The band gap is 0 eV for Ta3Pd3Te14, 0.22 eV for Bi2Te2S, 0.2 eV for PbBi2Te4, 1.66 eV for Cd0.95Mn0.05Te, 0.77 eV for Co2Ge3Te3, 1.53 eV for Cd0.99Be0.01Te, 0.63 eV for samarium(II) telluride (SmTe), 0 eV for Nb3Te, 3.7 eV for BaTeO3 (P21/m) and 1.93 eV for K2Cd2Te3.